Experimental results

- FeSi (P213, 6.5 K): elastic constant C44 (experimental) 139 GPa